The bandgap of Ag5P(S2Cl)2 is 2.71 eV.

Lanthanum chloride (LaCl3) possesses a bandgap of 7.0 eV.

For dysprosium oxychloride, E_g = 5.72 eV.

Cd2P3Cl is a semiconductor whose bandgap is 1.87 eV.